E_g(FeGa2.634Al0.366) = 0.4 eV. Diiron phosphide is a metallic conductor, and has no band gap. The band gap of GaFeO3 is 2.7 eV. Another example is Bi2Fe4O9, with a band gap of 2.1 eV. Sc3FeC4 is metallic, so its band gap is 0 eV. Lead hexaferrite is a semiconductor whose band gap is 2.3 eV.